With a bandgap of around 2.18 eV, AgGaO2 (β) is a semiconductor. With a bandgap of around 2.89 eV, Zn0.07Ga0.93N0.93O0.07 is a semiconductor. BaGa4Se7 is a semiconductor with a bandgap of about 2.64 eV. What is the bandgap of CdGa4Sb4Te? It is 0.8 eV. Ir2Ga9 has no bandgap: it is a metal. The accepted value for the bandgap of Sr2GaO3CuS is about 2.43 eV.